Some typical values of the band gap are 3.4 eV for PbHfO3, 4.88 eV for PbCl2, 0 eV for PdSb, 0 eV for BiPdSe, 0 eV for LuPd2Si2, 0 eV for YbPd2Sn, 0 eV for BiPd2, 0 eV for Pd5P2, 0 eV for PdRhO2 and 0.1 eV for YPdBi.